Iron tetraboride (FeB4) is metallic, so its band gap is 0 eV. It takes around 0.42 eV to lift an electron across the band gap of TlFeTe2. Co2FeGa has no band gap: it is a metal. The conduction band of FeAsSe lies around 0.6 eV above its valence band. What is the band gap of BaFe4As12? It has none, as it is a metal. FePS's band gap is approximately 0.25 eV.